What is the bandgap of SmOCl? It is 4.74 eV. (K₃I)SmB₁₂(GaS₄)₃'s bandgap is approximately 2.35 eV.